Band gap
- CsAu: 2.5 eV
- Au5Ba: 0 eV
- Zr3Au: 0 eV
- Au2Bi: 0 eV